Reported measurements

compound	value (measured) [GPa]
V (Im-3m, powder): Pressure at which bcc vanadium begins to distort to a rhombohedral structure on quasi-hydrostatic compression in neon at room temperature, with no detectable volume change	61.5
Mg2Si (Fm-3m, 295 K): Lower end of the pressure range (7 to 12.2 GPa) assigned to the Fm-3m to Pnma transition of Mg2Si on compression at room temperature, from discontinuities in electrical resistivity	7
Ga2O3 (C2/m, powder): Pressure at which bulk monoclinic (C2/m) Ga2O3 changes to corundum (R-3c) on compression; lower end of the reported 20-22 GPa. An onset on compression, not an equilibrium pressure	20
SiO2 (P3121, 873 K): Shear modulus (Hill average) of quartz after heating changes it from the trigonal low form (P3121/P3221) to the hexagonal high form (beta, P6222/P6422), at 600 °C. An absolute value, not a difference; down from a mean 44.1 GPa for low quartz at room temperature	41.2
CaRbFe4As4 (P4/mmm, powder, tetragonal 1144 to half-collapsed tetragonal): tetragonal to half-collapsed tetragonal (As-As bonding across Ca layer)	6
Gd (R-3m, Sm type to dhcp): Sm-type to dhcp	6.5
C8H10 (P21/c, powder, 295 K): Bulk modulus B0 at zero pressure (resistance to volume loss, -V dP/dV; positive means the cell shrinks under pressure) of perdeuterated para-xylene in its P21/n phase, from the isothermal equation of state measured on compression from 0.11 to 4.72 GPa at ambient temperature; uncertainty 0.4 GPa, with no phase transition in that range	3.5
Cr2FeS4 (Fd-3m, powder): Approximate pressure at which the gap of spinel FeCr2S4 closes and it turns metallic (Mott transition) under compression in a diamond anvil cell (not biaxial strain); this is also the upper limit of the single high-spin spinel phase	7
Zr (P6/mmm, omega (hexagonal) to beta (bcc)): omega to beta (bcc) transition	30
InN (P63mc): Resistance of the wurtzite cell volume to hydrostatic compression, -V dP/dV at zero pressure (bulk modulus), from an equation-of-state fit to volume against pressure	125.5
Pb (Fm-3m, 295 K): Approximate pressure of the fcc to hcp transition of Pb under quasi-hydrostatic compression at room temperature	14
KHF2 (I4/mcm): Zero-pressure bulk modulus K0 = -V dP/dV of tetragonal KHF2, from a third-order Birch-Murnaghan fit to the fall in cell volume under pressure up to 12.3 GPa, with K' = 10.0; uncertainty 1.5 GPa	25.1
TiSe2 (P-3m1, trigonal HP1 to monoclinic C2/m HP2, 300 K): HP1 trigonal to HP2 monoclinic phase	16
P (R-3m): Pressure above which compressed phosphorus transforms to phase P-VI, proposed to be body-centred cubic (Im-3m). It forms on rising pressure from the simple hexagonal phase P-V (stable above 137 GPa), not directly from the rhombohedral R-3m phase	262
InSe (C2/m): Pressure at which monoclinic InSe, growing gradually more symmetric on compression, transforms reversibly and with no volume change into a Hg2Cl2-like tetragonal phase (uncertainty 0.5 GPa); in Raman spectra the Ag(4) mode softens and merges with Bg(1) into an Eg mode	19.4
Li2S (Fm-3m, powder, 298 K): Approximate pressure at which Li2S changes reversibly from cubic antifluorite (Fm-3m) to the orthorhombic anticotunnite-type (Pnma) phase, on increasing pressure at 298 K	12
Cd(GaS2)2 (I-4): Hydrostatic pressure up to which the direct band gap keeps widening; it narrows again from 10 GPa upward	8.4
Fe (Im-3m): Pressure at which bcc (alpha) iron starts to transform to hcp (epsilon) iron on increasing hydrostatic pressure	14.9
CeMg2Cu9 (P63/mmc, hexagonal CeNi3-type): disappearance of antiferromagnetic order (quantum critical point)	2.4
NiSi (Pnma, powder, 1100 K): pressure at which the Pnma (MnP type) and Pmmn phases coexist at 1100 K, their triple point with the FeSi-type phase	12.8
ZnSe (P63mc): Elastic constant c44, in cubic axes, of ZnSe in the zinc-blende form instead of wurtzite (the zinc-blende value itself, not a difference)	44.1
LiGaO2 (Pna21, 1123 K): Approximate applied pressure under which tetrahedral Pna21 LiGaO2 was found by X-ray diffraction to have converted to the octahedral R-3m phase at about 850 degC. R-3m is the high-pressure form; this is a formation condition, so an upper bound on the equilibrium transition pressure, and not an enthalpy	3
Li2CO3 (C2/c, powder): Resistance of the cell volume to hydrostatic pressure (not biaxial strain), -V dP/dV at zero pressure, from a Rydberg-Vinet fit to the monoclinic phase's volume against pressure with a pressure derivative of 5.0; positive means that the volume shrinks under pressure	31.5
MnSi (P213, cubic, 0 K): pressure at which the magnetic transition temperature tends to zero	1.4